{"formula": "TaCo2 (Fd-3m, polycrystal, 1373 K): Approximate solubility limit of Re in cubic C15 TaCo2 at 1100 °C, in at.% of all atoms; more Re turns it into the hexagonal C36 Laves phase. The boundary was drawn between single-phase alloys with about 29 at.% Ta (C15 at 2.7 and C36 at 4.7 at.% Re); the site Re takes was not determined", "source": "lab-measured", "value [at.% Re]": 3.8}